Experimental results

formula, source, unit cell
"H4C5N3 (P21/c, 288 K)", experimental, 10.30 Å³ per atom
"Pr2Fe17 (R-3m, rhombohedral Th2Zn17-type, hexagonal setting, 300 K)", experimental, "a = 8.579 Å, c = 12.472 Å"
"Yb2Ga9Pd3 (P6522, 298 K)", experimental, "a = 7.608 Å, c = 28.508 Å, 17.01 Å³ per atom"
MgH20S2N2O14 (P21/c), experimental, 9.06 Å³ per atom
GaRh (Pm-3m), experimental, "a = 3.003 Å, 13.55 Å³ per atom"
NaZnMoHO5 (Pnma), experimental, "a = 7.85 Å, b = 6.148 Å, c = 9.292 Å, 12.46 Å³ per atom"
Li4NiTeO6 (C2/m), experimental, "a = 5.16 Å, b = 8.891 Å, c = 5.143 Å"
"Fe1.8Co0.2MnSi (Fm-3m, L2_1 full Heusler, 300 K)", experimental, a = 5.661 Å
CaZrSi2O7 (C2), experimental, a = 6.852 Å
RbH3Se2O6 (P212121), experimental, "a = 5.899 Å, b = 6.243 Å, c = 17.909 Å, 13.74 Å³ per atom"
"NiN4H6O6 (Pca21, 293 K)", experimental, "a = 11.063 Å, b = 6.045 Å, c = 9.353 Å, 9.20 Å³ per atom"
"Cs5V3S16O3 (P21/c, 153 K)", experimental, 26.50 Å³ per atom